How wide is the band gap in Cs2Sn2S6? It's 2.44 eV.

How wide is the band gap in Ho3GaS6? It's approximately 3.03 eV.

What is the band gap of Co9S8? It has none, as it is a metal.

For Tl2Sn2S5, Eg = 1.17 eV.